The conduction band of SrTiN2 lies 1.63 eV above its valence band.

Ag2SrSiS4 is a semiconductor. Its band gap is 2.08 eV.